| Material | Bandgap (eV) |
|---|---|
| WO₃ | 2.7 |
| Pr₃WO₆Cl₃ | 3.34 |